Fe0.17ZrSe2 exhibits an energy gap of 0.43 eV. Gd1.05Sc0.95Se3 and Tl6SeI4 have energy gaps of 1.2 and 1.86 eV, respectively. With an energy gap of approximately 4.88 eV, Li2Cd3(SeO3)4 is a wide-gap material. The conduction band of CdSe0.4Te0.6 lies 1.4 eV above its valence band. TlDyP2Se6 possesses an energy gap of about 2.03 eV.